Some typical values of the bandgap are 4.1 eV for BaSiN2, 1.5 eV for CuTaN2, 0 eV for Mo2N and 4.91 eV for CaAlSiN3.